The forbidden gap is 0 eV for LaAl3Au, 0 eV for HfAl3, 0 eV for Al2Sc, 0 eV for AlNb2, 0 eV for Al and 4.7 eV for SrLiAl3N4.